How wide is the band gap in Sr1.31Pb0.69GeSe4? It's 1.65 eV.

Cr₂GeC is a metal, with no band gap.

Fe₂GeS₄ has a 1.36 eV band gap.

Take the band gap of Ca₂Ge₇O₁₆ to be 5.5 eV.

Li₂Mg₂Ge₂S₆ (Eg = 3.18 eV) is a wide-gap material.

The band gap in Cu2.06Zn1.02Ge0.57Si0.41Se4 amounts to 1.54 eV.

Going from Cu2ZnSn0.3Ge0.7S4 to NaGe₃P₃, the band gap rises from 1.98 eV to 2.06 eV.

The band gap of Y₅Ge₃ is 0 eV, as it is metallic.

The valence and conduction bands of Cr₂Ge₂Te₆ are separated by about 0.6 eV.